Fe0.17ZrSe2 possesses a band gap of approximately 0.43 eV. For Zr3Al2, the band gap is zero.